The energy gap is 2.55 eV for K2PdC2, 1.6 eV for PdS, 0 eV for U2Pd2In, 0 eV for P3Pd7, 0.45 eV for PdPAs and 0 eV for YbPd2Sn.